Band gap
- Ga0.6In0.4As: 0.9 eV
- neodymium gallate: 3.8 eV
- CuGa₃S₅: 2.4 eV
- BaGa₂Sb₂: 0.35 eV
- Sr₂GaNbO₆: 3.8 eV
- LaGa₂: 0 eV
- cadmium gallate: 3.5 eV
- FeGa2.724Al0.276: 0.42 eV
- CuGa0.95In0.05S2: 2.41 eV
- AgGa0.5In0.5Se2: 1.4 eV